For BaCu2Ge0.3Sn0.7Se4, the band gap is 1.57 eV.

Copper cobaltite (CuCo2O4) is characterized by a band gap of around 1.38 eV.

The band gap in Na0.75Cu0.25In5S8 amounts to around 1.85 eV.

The band gap in copper germanium sulphide (Cu2GeS3) amounts to 1.59 eV.

The band gap of In2Cu0.9AgTe4 is 0.89 eV.

Take the band gap of Na3CuSnSe4 to be 2.07 eV.